Experimental results

compound	unit cell (lab-measured)
BaMo(PO4)2 (C2/m, powder, 2 K)	a = 8.18 Å, b = 5.28 Å, c = 7.8 Å
UCdO4 (Cmmm, powder)	c = 3.51 Å